What is the gap of Cr? It has none, as it is a metal. FeCr₂O₄ is known to have a gap of about 2.5 eV. NiCr₂O₄ has a gap of 1.8 eV. For Cr₇C₃, the gap is zero. Cr₂Ge₂Te₆ is known to have a gap of around 0.6 eV. CrBe₁₂ is a metal, with no gap.